Reported measurements

Measurements on LiGaTe2 (I-42d, powder, chalcopyrite, 303 to 563 K) yield a linear thermal expansion coefficient of 9.8 10⁻⁶/K.

By experiment, one obtains for Pd (Fm-3m, 293 K) a linear thermal expansion coefficient of 12 10⁻⁶/K.

By experiment, one obtains for Mn2Sb0.95Bi0.05 (P4/nmm, tetragonal Cu2Sb-type, along c, 300 K) a linear thermal expansion coefficient of 19 10⁻⁶/K.

Measurements on MgF2 (P42/mnm, in the basal plane, 293 K) yield a linear thermal expansion coefficient of 9.5 10⁻⁶/K.

By experiment, one obtains for CaZrO3 (Pnma, 298 to 1675 K) a linear thermal expansion coefficient of 10 10⁻⁶/K.

By experiment, one obtains for GaFeO3 (Pna21, powder, along c, 296 to 1368 K) a linear thermal expansion coefficient of 9.4 10⁻⁶/K.

Measurements on CrSi2 (P6222, powder, in the basal plane, 295 to 800 K) yield a linear thermal expansion coefficient of 15 10⁻⁶/K.

By experiment, one obtains for Ti0.88Al1.12 (P4/mmm, 300 K) a linear thermal expansion coefficient of 11 10⁻⁶/K.

By experiment, one obtains for ThO2 (Fm-3m, 293 to 1473 K) a linear thermal expansion coefficient of 9.5 10⁻⁶/K.

Measurements on ThN (Fm-3m, 295 to 1173 K) yield a linear thermal expansion coefficient of 7.4 10⁻⁶/K.

Measurements on MoPb2O5 (C2/m, powder, along a, 298 to 1073 K) yield a linear thermal expansion coefficient of 8.6 10⁻⁶/K.

By experiment, one obtains for Mn0.97Mg0.02Ca0.01SiO3 (P-1, 297 to 1073 K) a linear thermal expansion coefficient of 11 10⁻⁶/K.

Measurements on Ca3TaGa3Si2O14 (P321, powder, in the basal plane, 298 to 1073 K) yield a linear thermal expansion coefficient of 7 10⁻⁶/K.

Measurements on Al1.977Fe0.028Si0.995O5 (Pnma, 273 K) yield a linear thermal expansion coefficient of 4.7 10⁻⁶/K.

By experiment, one obtains for Ca3TaAl3(SiO7)2 (P321, in the basal plane, 295 to 1473 K) a linear thermal expansion coefficient of 8.5 10⁻⁶/K.

By experiment, one obtains for Y2Si2O7 (C2/m, polycrystal, 295 to 1523 K) a linear thermal expansion coefficient of 5.2 10⁻⁶/K.

By experiment, one obtains for SrO (Fm-3m, 295 K) a linear thermal expansion coefficient of 14 10⁻⁶/K.

Measurements on NaZnSb (P4/nmm, powder, tetragonal PbClF (Cu2Sb) type, 298 to 868 K) yield a linear thermal expansion coefficient of 32 10⁻⁶/K.

By experiment, one obtains for AuSn4 (Aea2, along b, 298 K) a linear thermal expansion coefficient of 22 10⁻⁶/K.

Measurements on EuZn2P2 (P-3m1, powder, in the basal plane, 300 K) yield a linear thermal expansion coefficient of 10 10⁻⁶/K.

Measurements on V2Cu2O7 (C2/c, along a, 295 to 723 K) yield a linear thermal expansion coefficient of -27 10⁻⁶/K.

By experiment, one obtains for Zr2Co (I4/mcm, powder, 303 to 573 K) a linear thermal expansion coefficient of 10 10⁻⁶/K.

By experiment, one obtains for NaBF4 (Cmcm, powder, along c, 293 to 513 K) a linear thermal expansion coefficient of 25 10⁻⁶/K.

Measurements on U3Si2 (P4/mbm, polycrystal, 96% dense, 300 to 873 K) yield a linear thermal expansion coefficient of 16 10⁻⁶/K.